The band-gap energy is 2.3 eV for NaInS2 and 1.35 eV for HfS0.51Se1.49.